Values from experiment

| formula | value [THz], lab-measured |
|---|---|
| GaSe (R3m): Frequency of the rigid-layer (interlayer shear) E'(2) phonon in ε-polytype GaSe with 0.07 mass% Te (about 0.08% of the Se replaced), against 0.584 THz undoped | 0.587 |
| GaSe (P-6m2): Decrease in the frequency of the E'(2) rigid-layer shear phonon of ε-GaSe on doping with 2.07 mass% Te, from 0.584 THz (undoped) to 0.564 THz; a positive value means softening | 0.02 |